Take the band gap of Cd4HgTe5 to be around 1.05 eV.

The band gap of CsZnHoTe3 is 2.12 eV.

Tc is a metal (E_g = 0 eV).

ThTc2 is metallic, so its band gap is 0 eV.